## GeS (Pnma, orthorhombic layered, black-phosphorus type, 300 K): dE/dP of E2 direct transition, linear fit
Measured results
value: -8.3 meV/kbar

## AlSb (F-43m): Hydrostatic pressure derivative, near zero pressure, of the binding energy of the Se donor in AlSb (about 140 meV at ambient pressure) at liquid-helium temperature; negative means the donor gets shallower under compression
Measured results
value: -1.8 meV/kbar